What is the forbidden gap of UGa₃? It has none, as it is a metal.

Ge0.969Ga0.026Mo0.005O2 exhibits a forbidden gap of around 4.6 eV.

Al0.2Ga1.8O3 is a wide-gap material with a forbidden gap of 4.79 eV.

Ga0.90In0.10Se has a forbidden gap of 1.92 eV.

HgGa₂S₄ is known to have a forbidden gap of about 2.84 eV.

Ga2.25As0.75Se2.25 possesses a forbidden gap of 1.7 eV.

With a forbidden gap of 0.48 eV, In0.93Ga0.07As is a narrow-gap material.

The valence and conduction bands of Ga1.2In0.8O3 are separated by 3.82 eV.

PtGa₂ has no forbidden gap: it is a metal.

How wide is the forbidden gap in Ga₂Te₃? It's 1.1 eV.